Al2SiO5 (P-1, powder, 300 K): Pressure derivative dK/dP of kyanite's isothermal bulk modulus, from a third-order Birch-Murnaghan fit to 17.5 GPa with K0 = 192 GPa (positive means stiffening under pressure; uncertainty 1.1) by measurement -> value 5.7 1
CuI (F-43m, polycrystal, 295 K): Mode Grüneisen parameter of the zone-centre TO phonon of the zinc-blende phase at room temperature, -dln(frequency)/dln(V) (positive means the mode stiffens under pressure), from hydrostatic pressure shifts below 14 kbar with a compressibility of 2.76e-3 per kbar by measurement -> value 2.46 1
GaSb (F-43m, polycrystal, 373 K): Bridgman parameter g = -(d ln kappa / d ln V) of the lattice thermal conductivity of annealed polycrystalline GaSb at 373 K, under hydrostatic pressure of 0.15-0.35 GPa; positive means the conductivity rises on compression by measurement -> value 10 1
Sb (R-3m, powder): Pressure derivative K0' of the bulk modulus of the high-pressure body-centred cubic (Im-3m) phase of antimony, at zero pressure, from a Vinet fit to room-temperature compression data up to 253 GPa (K0 = 36.5 GPa); positive means stiffening under pressure by measurement -> value 6.28 1
AlF3 (R-3c, powder, 295 K): Fluorine fractional coordinate x, site 18e (x, 0, 1/4), when compressed to 39.1 GPa (0.4275 at zero pressure; a smaller x means more rotation of the AlF6 octahedra) by measurement -> value 0.358 1
BN (P-6m2, powder): Pressure derivative of the bulk modulus, dB0/dp, of BN in the wurtzite phase, at room temperature (positive means stiffening under compression); the wurtzite phase's own value, not a difference by measurement -> value 4.9 1
KCl (Fm-3m): Isothermal Anderson-Grüneisen parameter of rock-salt KCl, delta_T = -B_T (d ln alpha_V / dP)_T, near zero pressure; positive means that pressure lowers the thermal expansion coefficient. Uncertainty 0.21. It is an average over temperature, fitted to published 1-bar measurements of bulk modulus and expansion against temperature through the thermodynamic identity, not measured under applied pressure by measurement -> value 5.92 1
Ti0.676Zr0.324 (P63/mmc, hcp alpha phase, 297 K): B0' at zero pressure, third-order Birch-Murnaghan by measurement -> value 6.58 1
Os (P63/mmc, powder, 300 K): Slope of the axial ratio c/a with reduced volume, d(c/a)/d(V/V0), from a linear fit under hydrostatic pressure of 0 to 75 GPa at room temperature; negative means c/a rises as the volume shrinks by measurement -> value -0.0552 1
Tb2O3 (Ia-3, powder, C-type cubic bixbyite, 300 K): B0', third-order Birch-Murnaghan by measurement -> value 2.1 1
Ir (Fm-3m, powder, fcc, 300 K): B0', earlier experiment by measurement -> value 5.3 1
TlInTe2 (I4/mcm, powder): Pressure derivative of the bulk modulus B0' = dB/dP (positive means stiffening on compression) from a third-order Birch-Murnaghan fit of cell volume against hydrostatic pressure, 1.1 to 33.5 GPa, room temperature (fitted with B0 = 19.4 GPa; uncertainty 0.29) by measurement -> value 7.3 1
MnZn3 (Pm-3m, 100 K): Axial ratio c/a at 100 K of Cu3Au-type MnZn3 with 27 at.% Mn, below its 150 K susceptibility maximum, in the state later shown to be antiferromagnetic (c/a is 1 in the cubic paramagnetic state, so c becomes shorter than a) by measurement -> value 0.95 1
NaCl (Fm-3m, polycrystal, 300 K): Cell volume of rock-salt NaCl at 7.07 GPa and 300 K relative to that at ambient pressure, V/V0 (below 1 is contraction); pressure derived from simultaneously measured sound speeds and density by measurement -> value 0.8291 1
Fe3Sn2 (R-3m, powder, 300 K): Pressure derivative K0' = dK/dP of the bulk modulus from a third-order Birch-Murnaghan fit to the measured cell volume of rhombohedral Fe3Sn2 at 300 K (positive means stiffening on compression; uncertainty 1, fitted with K0 = 79 GPa) by measurement -> value 7 1
Sr2CrReO6 (Fm-3m, film): Tetragonal ratio c/a (out-of-plane over in-plane, 1 for cubic) under 0.9% tensile (001) biaxial strain, in-plane a = 7.876 A by measurement -> value 0.991 1